Gap
- gadolinium(III) sulfide (Gd2S3): 2.55 eV
- LaBS3: 3.18 eV